WSe₂'s band gap is approximately 1.2 eV. The accepted value for the band gap of AgIn(WO₄)₂ is 3.12 eV. Cu₂WS₄'s band gap is around 2.1 eV. ScVO₄ has a 3.49 eV band gap. The accepted value for the band gap of PbVO₃Cl is 2.25 eV. HfV₂ has a band gap of 0 eV. It is a metal.